Table 5. Gap of some solids
Material	$E_g$ (eV)
KAgPSe₃	2.39
La₂PbSe₄	1.26
ZnSc₂Se₄	1.35
ZrSSe	1.46
Mg₂GeSe₄	2.02
Ge(SeO₃)₂	5.27